Table 2. Band gap of some solids
Material	Eg (eV)
BaHf0.057Zr0.943S3	1.87
BaIn2O4	2.8
BaZr0.92Fe0.08O3	3.2
BaPb0.75Bi0.25O3	0